zinc manganite
Energy gap: 1.7 eV

manganese monophosphide (MnP)
Energy gap: 0 eV

manganese(II) metavanadate (MnV₂O₆)
Energy gap: 1.31 eV

erbium manganite
Energy gap: 1.6 eV